formula	unit cell (measured)
Yb7InNi4Ge12 (P4/m, 293 K)	a = 10.312 Å, c = 4.159 Å, 18.43 Å³ per atom
La2NiO4 (Pban)	a = 5.535 Å, b = 12.547 Å, c = 5.468 Å, 13.56 Å³ per atom
N2H14PbC4I6 (P21/c, 293 K)	17.88 Å³ per atom
Zn0.92Cu0.08Te (F-43m, film)	a = 6.107 Å
Ti(CoO2)2 (Fd-3m)	a = 8.45 Å
EuPdMg (Pnma)	a = 7.538 Å
Re0.995W0.005B2 (P63/mmc)	a = 2.901 Å, c = 7.48 Å
Sr4Cr3O9 (P3)	a = 9.618 Å, c = 7.874 Å, 13.14 Å³ per atom
Zn0.92Pb0.09Cr2Se4 (Fd-3m, doped, cubic spinel, 293 K)	a = 10.495 Å
CaPH5O6 (Cc, 275 K)	9.45 Å³ per atom
Fe2NiSe4 (C2/m)	b = 3.56 Å
CoH7C2NCl2O2 (P212121, 170 K)	a = 7.057 Å, b = 12.321 Å, c = 17.97 Å, 13.02 Å³ per atom
Mg0.880Fe0.106Si1.007O3 (Pnma)	a = 4.931 Å
Er2Ge2O7 (P41212)	c = 12.338 Å
PbWO4 (P21/c)	b = 4.978 Å
Sn0.986Sb0.014O2 (P42/mnm, doped, rutile)	a = 4.729 Å, c = 3.18 Å
Y2ReB6 (Pbam)	a = 9.175 Å, b = 11.55 Å, c = 3.673 Å, 10.81 Å³ per atom
Fe3NiAs8 (Pnnm)	a = 5.231 Å, b = 5.955 Å, c = 2.969 Å
C18H18Br2N2O2 (P-1, 296 K)	a = 4.946 Å, b = 8.66 Å, c = 10.729 Å
TaFe(PbO3)2 (R3m, 10 K)	a = 5.662 Å, c = 6.941 Å
BaGe3 (I4/mmm, powder)	a = 7.824 Å, c = 12.784 Å
Na3Nb34Al2O64 (R-3)	a = 7.844 Å, c = 70.65 Å, 12.18 Å³ per atom
C4H6O3N6 (C2/c, 100 K)	9.76 Å³ per atom
UAl3 (Pm-3m)	a = 4.254 Å
SrS (Fm-3m)	a = 6.019 Å, 27.26 Å³ per atom
C6H6CdCl2O7 (C2/c, 293 K)	11.47 Å³ per atom
K3Ga13 (Cmcm)	a = 6.441 Å, b = 16.143 Å, c = 28.404 Å, 23.07 Å³ per atom
NaCrSe2 (R-3m, 300 K)	a = 3.732 Å, c = 20.396 Å, 20.50 Å³ per atom
RbPO2F2 (Pnma)	a = 8.15 Å, b = 6.45 Å, c = 7.79 Å
CuI (F-43m)	a = 6.15 Å, 29.08 Å³ per atom
Er4CdPt (F-43m, powder)	a = 13.472 Å
C6H6ON2 (P21/c, 293 K)	9.88 Å³ per atom